Laboratory data

formula	thermal conductivity (lab-measured) [W/(m K)]
CaMgSiO4 (Pnma, polycrystal, 98.3% dense, 308 K)	3.31